Nd2Hf2O7 is a wide-gap material with an energy gap of 5.0 eV. Nd2Sn2O7 (Eg = 3.5 eV) is a wide-gap material.